Ti0.997V0.003O2 exhibits a band gap of approximately 3.16 eV.

The band gap of Ti₇₀Nb₃₀ is 0 eV, as it is metallic.

The conduction band of Bi0.5Na0.5TiO3 lies around 3.3 eV above its valence band.

La₂Ti₂O₇ has a band gap of 3.8 eV.

For CeTiGe, the band gap is zero.

Take the band gap of BaTiSe₃ to be approximately 0.2 eV.